- K2ZnCu3P3O12F (P21/m, 293 K): unit cell (experimental) 12.6 Å³ per atom
- SrSe (Fm-3m, film): unit cell (experimental) a = 6.25 Å
- Zn2V2O7 (C2/c, powder): unit cell (experimental) a = 7.43 Å, b = 8.33 Å, c = 10.1 Å
- K2NiO2 (I4/mmm): unit cell (experimental) a = 3.95 Å, c = 12.84 Å, 20.1 Å³ per atom
- CoPS3 (C2/m, monoclinic layered, 250 K): unit cell (experimental) a = 5.9 Å, b = 10.22 Å, c = 6.66 Å
- DyMo16O44 (R-3, 293 K): unit cell (experimental) a = 10.77 Å, c = 27.4 Å, 15.0 Å³ per atom
- CoC2O6 (C2/c): unit cell (experimental) 13.8 Å³ per atom
- CF (P-3m1, monolayer, fully fluorinated monolayer): unit cell (experimental) a = 2.56 Å
- NaHf2CuSe5 (Cmcm): unit cell (experimental) a = 3.78 Å, b = 13.57 Å, c = 16.21 Å, 23.1 Å³ per atom
- Pu5Ir4 (Pnma): unit cell (experimental) a = 7.25 Å, b = 14.6 Å, c = 7.46 Å, 21.9 Å³ per atom
- NdMoH3C5SO8 (P-1, 120 K): unit cell (experimental) 12.6 Å³ per atom
- AgAu2F8 (P21/c): unit cell (experimental) 14.4 Å³ per atom
- CaMgSi2O6 (C2/c, monoclinic clinopyroxene, 300 K): unit cell (experimental) b = 8.92 Å
- V2O5 (Pmn21): unit cell (experimental) a = 11.54 Å, b = 4.38 Å, c = 3.57 Å, 12.9 Å³ per atom
- Mg3(PO4)2 (P21/c, powder): unit cell (experimental) a = 5.08 Å, b = 8.24 Å, c = 8.83 Å
- C4H8O5N2 (P21/c, 190 K): unit cell (experimental) 9.1 Å³ per atom
- Zr4Ir2N (Fd-3m, powder): unit cell (experimental) a = 12.35 Å
- Zn3B2O6 (C2/c): unit cell (experimental) 11.2 Å³ per atom
- NaMnO2 (C2/m): unit cell (experimental) 10.7 Å³ per atom
- Ba2La2Co(TeO6)2 (R-3, powder, 295 K): unit cell (experimental) a = 5.69 Å
- C3H2O (C2/c): unit cell (experimental) 9.7 Å³ per atom
- Pr2SeO2 (P-3m1): unit cell (experimental) a = 4.01 Å, c = 7.03 Å, 19.6 Å³ per atom
- Pb0.94Sr0.06Zr0.53Ti0.47O3 (Cm, pseudorhombohedral monoclinic perovskite, 300 K): unit cell (experimental) c = 4.1 Å
- U2Ni2In (P4/mbm): unit cell (experimental) c = 3.57 Å
- Cd0.97Al0.03Cr2Se3.93 (Fd-3m): unit cell (experimental) a = 10.74 Å
- RuC4O4 (P21/c, 100 K): unit cell (experimental) 15.3 Å³ per atom
- C4H5N2O (P21/c, 133 K): unit cell (experimental) 8.9 Å³ per atom
- ZnCr2O4 (Fd-3m, powder, cubic spinel, 59.3 K): unit cell (experimental) a = 8.32 Å
- NdCuTeO (P4/nmm, 153 K): unit cell (experimental) a = 4.11 Å
- C3H6O2N (P21, 153 K): unit cell (experimental) 8.4 Å³ per atom
- C14H16Ag2N6O8 (P-1, 153 K): unit cell (experimental) a = 8.08 Å, b = 8.08 Å, c = 8.81 Å
- Er2Te4O11 (C2/c): unit cell (experimental) 14.2 Å³ per atom